Some typical values of the forbidden gap are 2.3 eV for BaY₂NiO₅, 2.54 eV for CsCdYSe₃, 0 eV for YIn₃, 1.5 eV for YN, 0 eV for Ru₂Y and 1.78 eV for Cu₃YS₃.